NiPSe3's gap is approximately 1.2 eV.

The gap in LaS1.86Se0.14 amounts to around 2.5 eV.